Measured properties

composition, source, unit cell
"GdScO3 (Pnma, orthorhombic perovskite, Pbnm setting)", experimental, "a = 5.481 Å, c = 7.929 Å"
CaMgSi2O6 (C2/c), experimental, 10.88 Å³ per atom
"Mn3Ga4P6H12O30 (P21/c, 295 K)", experimental, 10.62 Å³ per atom
"LiSbS2 (C2/c, powder, 293 K)", experimental, "a = 8.021 Å, b = 7.924 Å, c = 6.699 Å"
"Sm3BrO4 (Cmcm, powder)", experimental, "a = 4.141 Å, b = 12.049 Å, c = 11.928 Å"
Zr2Al0.3Sb0.7C (P63/mmc), experimental, "a = 3.367 Å, c = 14.62 Å"
Y3Fe5O12 (Ia-3d), experimental, "a = 12.375 Å, 11.84 Å³ per atom"
"Zr3SnC2 (P63/mmc, polycrystal)", experimental, "a = 3.358 Å, c = 19.876 Å"
Sb2Pb2O7 (Fd-3m), experimental, "a = 10.44 Å, 12.93 Å³ per atom"
PH6SN3 (Pbca), experimental, "a = 9.223 Å, b = 9.538 Å, c = 10.584 Å, 10.58 Å³ per atom"
PbHf0.1Ti0.9Fe0.002O3 (P4mm), experimental, "a = 3.918 Å, c = 4.115 Å"
SnAu5 (R32), experimental, "a = 5.092 Å, c = 14.333 Å, 17.88 Å³ per atom"